For NaTePO₅, the band gap is 3.83 eV. With a band gap of 3.14 eV, NaNO₂ is a wide-gap material.